Forbidden gap
- BaY2NiO5: 2.3 eV
- Sr2FeNbO6: 2.06 eV
- LiMgVO4: 3.43 eV
- Pb2VO2(SeO3)2Cl: 2.41 eV
- PbBi2O6: 1.92 eV
- EuC4O4: 2.64 eV
- Cd0.5Ca0.5O: 2.83 eV
- Sr2Ni0.6Zn0.4TeO6: 3.8 eV
- Sr2Mg(BO3)2: 7.21 eV
- KTiNbO5: 3.6 eV